The accepted value for the band gap of BaPS3 is approximately 4.3 eV. The band gap in CsCu5S3 amounts to approximately 1.41 eV. Hg3Bi2S2Cl8 has a 3.26 eV band gap. Cr2S3 has a band gap of 0.9 eV. PdS exhibits a band gap of approximately 1.6 eV. The band gap in NiS amounts to about 0.15 eV. The band gap of Cu2ZnSnS1.84Se2.16 is 1.27 eV. Going from GaNb4S8 to SrFBiS2, the band gap rises from 0.13 eV to 1.07 eV. $E_g$(ZrS3) = 2.1 eV.